Experimental results

[measured] MgSiO3 (Pnma): unit cell = a = 4.93 Å, b = 6.9 Å, c = 4.78 Å, 8.1 Å³ per atom
[measured] CeAuAl3 (I4mm): unit cell = a = 4.34 Å